The valence and conduction bands of Cs2SnCl5.6Br0.4 are separated by 3.87 eV.

What is the band gap of YbPd2Sn? It has none, as it is a metal.